What is the band gap of thorium monocarbide (ThC)? It has none, as it is a metal.

C14H10 possesses a band gap of around 3.9 eV.